The energy gap is 3.02 eV for Sr0.95La0.05TiO3, 3.13 eV for Sr₂CdGe₂OS₆, 0 eV for SrPtAs, 3.2 eV for STO, 1.63 eV for SrTiN₂, 2.14 eV for SrZnSnSe₄, 3.5 eV for SrBiClO₂, 2.36 eV for Sr₂CrNbO₆, 0 eV for SrNi₅As₃ and 1.76 eV for strontium metaplumbate.